Consider CdGa2O4, which has an energy gap of 3.5 eV. The valence and conduction bands of Cu0.11Li0.89GaO2 are separated by 3.0 eV. $E_g$(ZnGaTe2) = 1.2 eV. Consider Zn0.9Ge0.9Ga0.2N2, which has an energy gap of about 3.05 eV. The energy gap of Ho3GaS6 is about 3.03 eV. LiGaS2 possesses an energy gap of approximately 4.15 eV.